- LaNi5 (P6/mmm, powder): Approximate increase in unit-cell volume for each Ni atom per formula unit replaced by Mn in LaNi5-xMnx, x = 0 to 2 (positive means expansion): value (measured) 5.5 % per Mn atom per formula unit